TlI's band gap is 2.8 eV.

TlSbP₂S₆ has a band gap of 2.34 eV.